CdHgC₄(SN)₄ is a wide-gap material. Its bandgap is 3.27 eV.

Zn0.11Cd0.89Se is a semiconductor whose bandgap is 1.82 eV.